Table 8. Forbidden gap of some solids
Material	$E_g$ (eV)
BaC6	0
Ba3ScInO5Cu2S2	2.41
Ba0.75Sr1.25ZnWO6	3.58
BaCu2Ge0.3Sn0.7Se4	1.57
BaHgSe2	1.56
BaIn2O4	2.8